## Er2Si2O7 (P21/c, powder, monoclinic D-type, 0.24 K)
Lab-measured results
magnetic order: antiferromagnetic